Li2Mg2Ge2S6 has an energy gap of 3.18 eV. Li3CuO3 is characterized by an energy gap of 0.88 eV. The accepted value for the energy gap of LaOBiS2 is 1.0 eV. How wide is the energy gap in LaTaO2N? It's 1.9 eV. LaSi5 is a metal, with no energy gap. LaVO4 is a wide-gap material. Its energy gap is around 3.5 eV. LaIrP is a metal ($E_g$ = 0 eV). $E_g$(LaBiSSeO) = 0.5 eV. LaPdSi3 is metallic, so its energy gap is 0 eV. LaBiFe2O6 exhibits an energy gap of 2.17 eV.